[measured] Dy (P63/mmc): Size of the abrupt fall in Dy's magnetic ordering temperature when pressure changes it from hcp (helical antiferromagnetic order) to the Sm-type (R-3m) structure; positive means the Sm-type phase orders at the lower temperature, its kind of order not being determined by this measurement: value = 80 K
[measured] Mn2AlB2 (Cmmm): Néel temperature (antiferromagnetic order) with 69% of the Mn replaced by Fe: value = 300 K
[measured] SrCuO2 (Cmcm): Approximate spin-freezing temperature (peak in the susceptibility along the chain axis c, the easy axis) of SrCuO2 with nominally 1% of Cu replaced by Co; the undoped crystal shows no such peak: value = 5 K
[measured] Cr2CuSe4 (Fd-3m, powder): Ferromagnetic Curie temperature (±10 K) of CuCr2Se4 with 80% of the Cu replaced by Zn, down from 436 K without Zn: value = 380 K
[measured] MnGe (P213, powder): Néel temperature of B20 MnGe, below which the Mn spins order as a helix propagating along a cube axis, k = (0,0,ζ) with ζ = 0.107 just below the transition: value = 170 K
[measured] PbF2 (Fm-3m): Temperature at which orthorhombic (alpha, Pnma) PbF2 changes to fluorite (beta) on heating at ambient pressure: value = 583 K
[measured] MnCo2Si (Fm-3m, polycrystal): Ferromagnetic Curie temperature of undoped Co2MnSi, the reference for a series with Ir replacing Co: value = 1008 K
[measured] La3GaFeS7 (P63, powder): Approximate temperature of the maximum in magnetisation over field, M/H, ascribed to short-range magnetic correlations within the one-dimensional Fe chains (not a long-range ordering temperature): value = 180 K
[measured] Ba2Mn2Se2OF2 (I4/mmm, powder): Néel temperature: transition from the paramagnetic state to long-range antiferromagnetic order of the Mn spins on cooling (spin arrangement not determined): value = 100 K
[measured] TlInTe2 (I4/mcm, powder): Superconducting transition temperature at 5.7 GPa, the lowest pressure at which pressure-induced superconductivity was seen in the I4/mcm phase: value = 3.8 K
[measured] AlNi3 (Pm-3m): Ferromagnetic Curie temperature of undoped Ni3Al, the reference for Mn substitution on the Al site: value = 41.5 K
[measured] Fe3GeTe2 (P63/mmc, film, 10 layers): Approximate ferromagnetic Curie temperature of a ten-layer epitaxial Fe3GeTe2 film, about 100 K above that of a one-layer film (temperature sampled in 25 K steps): value = 175 K